Reported measurements

WO3 (P21/c, powder, monoclinic, UV-visible absorption) by measurement -> band gap 2.7 eV
Sr2ZnGe2O7 (P-421m, powder, diffuse reflectance, 295 K) by measurement -> band gap 4.3 eV
SnO2 (P42/mnm, nanostructure, tetragonal rutile, diffuse reflectance spectroscopy) by measurement -> band gap 3.6 eV
Cu2ZnSnS1.84Se2.16 (I-4, spectroscopic ellipsometry) by measurement -> band gap 1.3 eV
BaS (Fm-3m, an indirect gap, at an unstated temperature) by measurement -> band gap 3.8 eV
Bi4Br3IO4 (P4/nmm, optical absorption edge) by measurement -> band gap 2.0 eV
Zn3WN4 (Pmn21, powder, diffuse reflectance) by measurement -> band gap 4.0 eV
(Al0.17Ga0.76In0.07)2O3 (C2/m, monoclinic beta-Ga2O3 type, spectroscopic ellipsometry) by measurement -> band gap 5.1 eV
CuAlSe2 (I-42d, optical absorption and thermoreflectance) by measurement -> band gap 2.5 eV
Ga0.877In0.123As0.112Sb0.888 (F-43m, infrared transmission) by measurement -> band gap 0.6 eV
LiGaS2 (Pna21, optical absorption, 300 K) by measurement -> band gap 3.9 eV
Mg0.55Zn0.45O (P63mc, wurtzite) by measurement -> band gap 4.5 eV
InCuSnS4 (I-4, nanostructure, UV-vis absorption) by measurement -> band gap 1.4 eV
BaGa2SiSe6 (R3) by measurement -> band gap 2.9 eV
LiInS2 (Pna21, orthorhombic wurtzite-type (beta-NaFeO2 type), optical absorption edge, 80 K) by measurement -> band gap 3.7 eV
SnZr0.58Ti0.42Se3 (Pnma, orthorhombic needle-like phase, diffuse reflectance) by measurement -> band gap 0.8 eV